Laboratory data

YReB4 (Pbam) by measurement -> unit cell a = 5.97 Å, b = 11.54 Å, c = 3.6 Å
RbCr4O8 (C2/m) by measurement -> unit cell 11.0 Å³ per atom
C4H4O3N2 (P21/c, 150 K) by measurement -> unit cell 10.1 Å³ per atom
H10PtC6N4Cl4 (P-1, 293 K) by measurement -> unit cell 12.1 Å³ per atom
CaCd2P2 (P-3m1) by measurement -> unit cell a = 4.28 Å, c = 7.03 Å, 22.3 Å³ per atom
H2O (R-3) by measurement -> unit cell a = 12.98 Å, c = 6.25 Å, 8.5 Å³ per atom
Hf2Fe (Fd-3m) by measurement -> unit cell a = 12.06 Å, 18.3 Å³ per atom
Gd2VFeO6 (Pnma) by measurement -> unit cell a = 5.62 Å, b = 7.65 Å, c = 5.35 Å
ZrSiO4 (I41/amd) by measurement -> unit cell a = 6.62 Å, c = 5.99 Å, 10.9 Å³ per atom
TiSe2 (P-3m1, powder) by measurement -> unit cell c = 6.01 Å
ZrAs2 (Pnma) by measurement -> unit cell a = 6.8 Å, b = 3.69 Å, c = 9.03 Å, 18.9 Å³ per atom
Zr0.97V0.03B2 (P6/mmm) by measurement -> unit cell a = 3.16 Å
Ni3Sn2S2 (R-3m) by measurement -> unit cell a = 5.46 Å, c = 13.2 Å, 16.2 Å³ per atom
CaNiN (P42/mmc) by measurement -> unit cell a = 3.58 Å, c = 7.01 Å, 15.0 Å³ per atom
Li2Mn(SO4)2 (P21/c, powder) by measurement -> unit cell a = 4.99 Å, b = 8.34 Å, c = 8.86 Å
Be12Mo (I4/mmm) by measurement -> unit cell a = 7.25 Å